Forbidden gap
- BiGaTeO₆: 3.49 eV
- In(OH)₃: 5.15 eV